Take the bandgap of ErPdSb to be 0.28 eV. DyBi is a metal ($E_g$ = 0 eV).